Band gap
- AuSe: 0.6 eV
- NaInS0.5Se1.5: 2.48 eV
- Zn0.83Cd0.17Se: 2.49 eV
- Cu2CeSe3: 0.22 eV